Ba₂Mo₁₅Se₁₉ is a metallic conductor, and has no band gap.

PbSe0.5Te0.5 is a narrow-gap material. Its band gap is 0.3 eV.